{"formula": "Cs2UO4 (I4/mmm, 298.15 K)", "source": "experimental", "formation enthalpy [kJ/mol]": -1930}
{"formula": "VB2 (P6/mmm, 298 K)", "source": "experimental", "formation enthalpy [kJ/mol]": -203.7}
{"formula": "Ti5Si3 (P63/mcm)", "source": "experimental", "formation enthalpy [kJ/mol]": -592}
{"formula": "NiYb (Pnma)", "source": "experimental", "formation enthalpy [kJ/mol]": -56}